Forbidden gap
- V₁₁Ge₈: 0 eV
- Ti0.995V0.005O2: 3.21 eV
- VRe₃: 0 eV
- V₃O₅: 0.62 eV
- ZnV₂O₆: 2.09 eV
- Ti0.997V0.003O2: 3.16 eV